NaSb₃F₁₀
Band gap: 5.0 eV

LaFS0.25Se0.75
Band gap: 2.28 eV

U₃F₁₂(H₂O)
Band gap: 3.8 eV

BiB₂O₄F
Band gap: 4.43 eV